Experimental results

GaN (P63mc, film): Miscibility limit of P in GaN1-xPx layers grown by gas-source MBE at 750 C: phase separation (a GaP-rich GaPN phase) appears above this P fraction. A growth limit, not an equilibrium solubility | experimental | value 1.5 % P on the N site